| Crystal | E_g (eV) |
|---|---|
| RbAgSe4 | 1.58 |
| CsCu5Se3 | 1.4 |
| CsCe2CuSe4 | 1.55 |
| Cu2CdGeS0.8Se3.2 | 1.45 |